LaIn₄Au₂
Band gap: 0 eV

AgIn₅Se₈
Band gap: 1.1 eV

InSbMoO₆
Band gap: 2.9 eV

SrIr₄In₂Ge₄
Band gap: 0.25 eV

Ba₂InO₃F
Band gap: 4.28 eV

CdIn₂Se₄ (α)
Band gap: 1.51 eV

In0.82Ga0.18As
Band gap: 0.54 eV

CdIn₂S₄
Band gap: 2.28 eV

AgInSe₂
Band gap: 1.23 eV

In3As1.989P1.011
Band gap: 0.7 eV